The bandgap is 2.6 eV for Si6O3H6, 2.5 eV for Y4Si3S12, 0 eV for uranium trisilicide and 0.34 eV for osmium monosilicide (OsSi).